Lead bromide possesses a forbidden gap of around 4.23 eV. Cu6PS5Br is a semiconductor whose forbidden gap is 2.2 eV. Cadmium(II) bromide (CdBr2) is known to have a forbidden gap of about 4.5 eV. The forbidden gap of Cs2SnI3.18Br2.82 is around 1.52 eV. The forbidden gap is 2.78 eV in Cs3Bi2Br4.48Cl4.52, against 2.19 eV in Cs2BiAgBr6.